Forbidden gap
- BaCo2Al9: 0 eV
- CuBaSiTe3: 1.65 eV